Values from experiment

Ba3TaFe3(SiO7)2 (P321): Curie-Weiss temperature θ of Ba3TaFe3Si2O14, from χ = C/(T − θ) in the paramagnetic state; the negative sign means the net exchange between Fe3+ spins is antiferromagnetic by measurement -> value -160 K
Fe5SiB2 (I4/mcm, powder): Spin-reorientation temperature (easy-plane ferromagnet below, easy c axis above) of undoped Fe5SiB2 from 11B NMR, the Ge-free reference for replacing Si by Ge by measurement -> value 172 K
Sr2RuO4 (I4/mmm): Approximate spin-glass-like freezing temperature (field-cooled and zero-field-cooled c-axis susceptibilities split below it, within the antiferromagnetic state) of Sr2RuO4 with 5% of the Ru replaced by Fe by measurement -> value 16 K
B2Mo (P6/mmm, polycrystal): Superconducting transition temperature (onset of the resistive drop) of AlB2-type MoB2 with 10% of the Mo replaced by Ta by measurement -> value 2.4 K